formula, source, value [cm-1]
"BAs (F-43m): Splitting of the main (11B) Raman peak of BAs at a hydrostatic pressure of 19.4 GPa, assigned to LO minus TO; it is first resolved near 4 GPa and grows with pressure", experimental, 7.1
"MgSiO3 (Pnma, 295 K): Approximate position of the broad Fe2+ to Fe3+ intervalence charge-transfer absorption band inside the gap of Mg0.9Fe0.1SiO3 perovskite, seen in diamond-anvil-cell runs (it shifts up with pressure)", experimental, 15000
"WS2 (P63/mmc, film, 1 layer): Wavenumber (not a shift) of the higher of two weak extra Raman peaks that appear in monolayer WS2 when Sn replaces W (about 8% of W sites after 10 min of doping); the host's own peaks show no apparent shift", experimental, 397
"ZrN (Fm-3m): Frequency of the upper (longitudinal) acoustic peak in the density-of-states-like Raman spectrum of ZrN compressed to 32 GPa, up from 232 cm-1 at 0.2 GPa (no pressure medium)", experimental, 255